WSe₂ (E_g = 1.2 eV) is a semiconductor. W₂B is a metal, with no energy gap.